The bandgap is 2.36 eV for Cs2InAgBr6, 1.95 eV for Ag0.5In0.5ZnS2, 2.37 eV for Ag1.5Cu1.5PS4 and 3.4 eV for silver(I) iodate.